Experimental results

Task: give the experimental result for CoCr0.5Dy0.05Fe1.45O4 (Fd-3m).
Answer: unit cell a = 8.367 Å

Task: give the experimental result for Sr2La(FeO3)3 (R-3c, 300 K).
Answer: unit cell a = 5.482 Å, c = 13.405 Å

Q: What unit cell has been measured for La3HfSb5 (P63/mcm, 295 K)?
A: c = 6.348 Å.

Q: What unit cell has been measured for Li10Sn(PS6)2 (P42/nmc, 100 K)?
A: a = 8.706 Å, c = 12.739 Å.

Task: give the experimental result for Li9S3N (Pm-3m).
Answer: unit cell a = 5.515 Å

Q: What unit cell has been measured for CaSi2O5 (P-1)?
A: a = 7.243 Å, b = 7.546 Å, c = 6.501 Å.

Q: What unit cell has been measured for EuMgSi (Pnma, powder)?
A: a = 7.695 Å, b = 4.55 Å, c = 8.369 Å.

Task: give the experimental result for CoPH10C5NO6 (P21/c, 173 K).
Answer: unit cell 9.01 Å³ per atom

Task: give the experimental result for Sr0.066Bi2Se2.71S0.28 (R-3m, 295 K).
Answer: unit cell a = 4.136 Å, c = 28.528 Å

Task: give the experimental result for BaHo2CoO5 (Pnma).
Answer: unit cell a = 12.267 Å, b = 5.714 Å, c = 7.064 Å, 13.75 Å³ per atom

Task: give the experimental result for Th0.45Nd0.37Ce0.18O1.815 (Ia-3, C-type bixbyite, 300 K).
Answer: unit cell a = 11.138 Å

Q: What unit cell has been measured for Ni0.5Mn0.5Al (Pm-3m)?
A: a = 2.927 Å.

Q: What unit cell has been measured for Th2AlH4 (I4/mcm, powder)?
A: a = 7.629 Å, c = 6.517 Å.

Task: give the experimental result for GeO2 (P3221, alpha-quartz type, 300 K).
Answer: unit cell a = 4.987 Å, c = 5.652 Å

Task: give the experimental result for K2NaScF6 (Fm-3m, powder, 298 K).
Answer: unit cell a = 8.474 Å

Task: give the experimental result for Zr0.969Hf0.031B2 (P6/mmm, 99.5% dense).
Answer: unit cell a = 3.167 Å, c = 3.528 Å